For Ca5Al2Sb6, E_g = 0.5 eV.

What is the band gap of CaRh2? It has none, as it is a metal.

Ca3Ge13Rh4 has a band gap of 0 eV. It is a metal.

RbCaF3 exhibits a band gap of approximately 10.9 eV.

The valence and conduction bands of KCaF3 are separated by 10.86 eV.

Nb2InC is a metal, with no band gap.

For ThC2, the band gap is zero.

Al5C3N is characterized by a band gap of around 2.2 eV.

The conduction band of NiC2(SN)2 lies about 2.5 eV above its valence band.

NbC is a metallic conductor, and has no band gap.